| Crystal | Band gap (eV) |
|---|---|
| CeTmS3 | 1.3 |
| UNi2 | 0 |
| U2SnRh2 | 0 |
| uranium trialuminide (UAl3) | 0 |
| UIrGe | 0 |
| U3Bi4Ni3 | 0.1 |
| UCo2Zn20 | 0 |
| UAl2Si2 | 0 |
| UPb3 | 0 |
| uranium digermanide (UGe2) | 0 |